Table 8. Band gap of some solids
Material	$E_g$ (eV)
NdZnAsO	1.9
lithium zinc phosphide	2.04
Cu0.7Zn0.3	0
Eu2ZnGe2S6O	2.35